Table 1. Bandgap of some solids
Material	E_g (eV)
RuSb₂Te	1.2
ruthenium ditelluride	0.25
ruthenium monosilicide	0.26
Sn₇Ru₃	0
La₃Ru₈B₆	0
ruthenium diarsenide	0.8
Ru₂Ge₃ (high-temperature)	0.34
Cr₅Ru₃	0
NbRu₃	0
PuRu₂	0